Reported measurements

When CaTa4O11 (P6322) is measured, the unit cell is a = 6.213 Å, c = 12.265 Å, 12.81 Å³ per atom.
Researchers measured CaMgAsO4F (Cc) and found that its unit cell is 12.11 Å³ per atom.
Researchers measured C7H5Cl2FN2O3 (P-1, 173 K) and found that its unit cell is 11.38 Å³ per atom.
When H3C5S2N2 (P21, 296 K) is measured, the unit cell is 12.43 Å³ per atom.
Researchers measured Ti1.0149Al1.9551Ge0.03 (I41/amd) and found that its unit cell is a = 3.97 Å, c = 24.306 Å.
Researchers measured FePS3 (C2/m) and found that its unit cell is a = 5.94 Å, b = 10.26 Å.
Researchers measured Fe2O3 (R-3c, corundum (alpha), hexagonal setting) and found that its unit cell is a = 5.035 Å, c = 13.758 Å.
When Fe0.88Mn0.12Pt (P4/mmm, 45 nm) is measured, the unit cell is c = 3.715 Å.